The band gap is 0 eV for YbInCu₄, 3.1 eV for SrCuSF, 2.15 eV for CsCuTeS₃ and 1.55 eV for EuCu₂SnSe₄.